The valence and conduction bands of NaCu₂O₂ are separated by approximately 2.25 eV.

CuInTe₂ is known to have a band gap of approximately 0.95 eV.